For Cu2BaSiSe4, the band gap is 2.62 eV.

SiAs is characterized by a band gap of approximately 1.45 eV.